Measured properties

C4H10PO5N (P-1, 293 K) by measurement -> unit cell 9.61 Å³ per atom
BaAgP (P63/mmc) by measurement -> unit cell a = 4.496 Å, c = 8.828 Å, 25.76 Å³ per atom
CdC2N4H8S2Cl2 (Pmn21, 293 K) by measurement -> unit cell a = 13.148 Å, b = 5.834 Å, c = 6.501 Å, 13.12 Å³ per atom
RbNb2BiO7 (Pmc21, powder, 295 K) by measurement -> unit cell a = 11.21 Å, b = 5.359 Å, c = 5.419 Å
AgSbS2 (Fm-3m) by measurement -> unit cell a = 5.657 Å
UPt4Ge12 (Im-3, 300 K) by measurement -> unit cell a = 8.589 Å
Cu3PS0.71Se3.29 (Pmn21) by measurement -> unit cell a = 7.616 Å, b = 6.595 Å, c = 6.311 Å
Pr3SnN0.90O0.05 (Pm-3m) by measurement -> unit cell a = 4.975 Å
H9CN5Cl2 (P21/c, 293 K) by measurement -> unit cell 9.72 Å³ per atom
TiAu (Pmma, orthorhombic Pmma, 300 K) by measurement -> unit cell a = 4.632 Å, c = 4.886 Å
C10H10Cl4N2Pt (C2/m, 173 K) by measurement -> unit cell c = 6.655 Å
Sr2Ir0.88Rh0.12O4 (I41/a, doped, tetragonal layered perovskite, 100 K) by measurement -> unit cell a = 5.477 Å, c = 25.791 Å
Zn0.22Ni0.74Pt1.04 (P4/mmm, nanostructure) by measurement -> unit cell c = 3.658 Å
Cd2P2H10CCl2O11 (P-1, 120 K) by measurement -> unit cell 11.21 Å³ per atom
Mg3CoV8O16 (Fd-3m) by measurement -> unit cell a = 8.382 Å
Fe2O3 (R-3c, powder) by measurement -> unit cell a = 5.026 Å, c = 13.733 Å
Bi9I2 (P21/m) by measurement -> unit cell 36.59 Å³ per atom
K2Sb4S7 (C2/c) by measurement -> unit cell 27.20 Å³ per atom
HfO2 (Fm-3m) by measurement -> unit cell a = 5.115 Å, 11.15 Å³ per atom
MgTb (Pm-3m) by measurement -> unit cell a = 3.781 Å
LaZnNi (P-62m) by measurement -> unit cell a = 7.285 Å, c = 3.938 Å
LiCO4N4H4 (C2/c, 153 K) by measurement -> unit cell 9.12 Å³ per atom
YPbAu (F-43m) by measurement -> unit cell a = 6.729 Å, 25.39 Å³ per atom
Ba2La2Ni(TeO6)2 (R-3, powder, 295 K) by measurement -> unit cell a = 5.681 Å